| Material | E_g (eV) |
|---|---|
| AgIn5Se8 | 1.1 |
| indium digermanate (In2Ge2O7) | 4.43 |
| zinc indium selenide | 1.82 |
| AgIn(WO4)2 | 3.12 |